Bi(BO2)3 is a wide-gap material with a forbidden gap of 4.55 eV.

Zr3Bi has a forbidden gap of 0 eV. It is a metal.

Ti4MnBi2 is a metal, with no forbidden gap.

Bi12O15Cl6 is a semiconductor. Its forbidden gap is approximately 2.54 eV.

How wide is the forbidden gap in Cs1.96K0.04AgBiBr6? It's 1.75 eV.

With a forbidden gap of approximately 2.83 eV, BiSnSbO6 is a semiconductor.

Ag2BiO3 is a semiconductor with a forbidden gap of approximately 1.25 eV.

The accepted value for the forbidden gap of BIT is 3.1 eV.

For bismuth(I) iodide (BiI), the forbidden gap is around 0.14 eV.

With a forbidden gap of 2.35 eV, BiSbYO4Cl is a semiconductor.